Experiment gives CoRh2O4 (Fd-3m, roughly, at 4 K, by inelastic neutron scattering, on a powder) a highest magnon energy of 3.8 meV.
Experiments find that MnPS3 (C2/m, at 1.8 K, by inelastic neutron scattering, on a single crystal) has a highest magnon energy of 11.55 meV.
Experiment gives Sr2IrO4 (I41/acd, roughly, by resonant inelastic x-ray scattering) a highest magnon energy of 200 meV.
Experiments find that FeBiO3 (R3c, at 5 K, by inelastic neutron scattering, on co-aligned single crystals) has a highest magnon energy of 72.5 meV.